Values from experiment

As measured, ZnO (P63mc, (001) face) is found to have a nanoindentation hardness of 5 GPa.
ZrAl3 (I4/mmm, load 0.01 N, 295 K) was studied experimentally, and its nanoindentation hardness equals 7.4 GPa.
ZnO (P63mc, (001) face) was studied experimentally, and its nanoindentation hardness equals 7.1 GPa.
Ti0.49V0.51C (Fm-3m, load 0.006 N) was studied experimentally, and its nanoindentation hardness equals 33.1 GPa.
Zr7Ni10 (Cmce, polycrystal) was studied experimentally, and its nanoindentation hardness equals 10.17 GPa.
As measured, SiO2 (P3221, (10-10) face, load 0.008 N, 296 K) is found to have a nanoindentation hardness of 13.31 GPa.
As measured, MgO (Fm-3m, (001) face) is found to have a nanoindentation hardness of 9 GPa.
Ta0.18V0.82C (Fm-3m, load 0.006 N) was studied experimentally, and its nanoindentation hardness equals 30.9 GPa.
Ba2YNbO6 (Fm-3m, polycrystal, 98% dense, load 0.25 N) was studied experimentally, and its nanoindentation hardness equals 7.18 GPa.
Ga2O3 (R-3c, (0001) face) was studied experimentally, and its nanoindentation hardness equals 17 GPa.
WB4.2 (P63/mmc) was studied experimentally, and its nanoindentation hardness equals 39.7 GPa.
NiCoFe (Fm-3m) was studied experimentally, and its nanoindentation hardness equals 1.82 GPa.